Experimental results

LuNi4P2 (P42/mnm, powder) | measured | unit cell a = 7.047 Å, c = 3.583 Å
HfC0.94 (Fm-3m, 85.3% dense) | measured | unit cell a = 4.636 Å
CePd2Al2 (P4/nmm, powder, tetragonal CaBe2Ge2 type) | measured | unit cell a = 4.411 Å, c = 9.875 Å
Rb3Sb2Au3 (R-3m) | measured | unit cell a = 6.443 Å, c = 21.69 Å, 32.49 Å³ per atom